Reported measurements

[lab-measured] Cu (Fm-3m): plasma energy = 8.8 eV
[lab-measured] NbN (Fm-3m, film): plasma energy = 10.6 eV
[lab-measured] LaFeAsO (P4/nmm, in the basal plane, 300 K): plasma energy = 1.29 eV
[lab-measured] Bi2Rh3Se2 (C2/m, in the basal plane, 295 K): plasma energy = 3.47 eV
[lab-measured] ZrSiS (P4/nmm, along c, 295 K): plasma energy = 1.08 eV